For Nb₂AlC, the band gap is zero. CeNi₂B₂C has a band gap of 0 eV. It is a metal.